Band gap
- CeV2BiO8: 1.69 eV
- Nb8Cu2O21: 1.65 eV
- Lu2SO2: 4.48 eV
- Zn0.24Ga0.76N0.76O0.24: 2.78 eV
- RbH3(SeO3)2: 4.84 eV
- Ce2TeO2: 2.1 eV